For Ba₃NaN, the forbidden gap is zero.

Sr₂Si₅N₈ possesses a forbidden gap of approximately 4.68 eV.

It takes 1.8 eV to lift an electron across the forbidden gap of Bi₂O₂NCN.

For MoN, the forbidden gap is zero.

How wide is the forbidden gap in Mn0.47Zn0.53SiN2? It's about 3.8 eV.

C₈H₆Cl₂N₂ possesses a forbidden gap of 3.8 eV.

For Si₃N₄, the forbidden gap is 5.05 eV.

TiN has a forbidden gap of 0 eV. It is a metal.

CaZn₂N₂'s forbidden gap is 1.9 eV.

Take the forbidden gap of Zn0.76Ga0.24N0.24O0.76 to be 2.83 eV.